LaTaO2N
Energy gap: 1.9 eV

CoTa2
Energy gap: 0 eV

NiTa3S6
Energy gap: 0 eV

TaFeSb
Energy gap: 0.53 eV

chromium(III) tantalate (CrTaO4)
Energy gap: 2.82 eV

YTaN2O
Energy gap: 2.1 eV

copper tantalum sulfide (Cu3TaS4)
Energy gap: 2.75 eV

Ag2Ta4O11
Energy gap: 3.9 eV

MnTa3S6
Energy gap: 0 eV

Ta5Ge3
Energy gap: 0 eV